| Compound | $E_g$ (eV) |
|---|---|
| Ba0.6Sr0.4TiO3 | 3.1 |
| SrCdGeS4 | 2.6 |
| Li2SrSnS4 | 3.1 |
| SrIr4In2Ge4 | 0.25 |
| SrSe | 3.81 |
| Sr2CeIrO6 | 0.3 |
| Sr3SiO | 0.84 |
| SrZnSnS4 | 2.83 |
| Sr1.31Pb0.69GeSe4 | 1.65 |
| Li3SrMnN3 | 1.11 |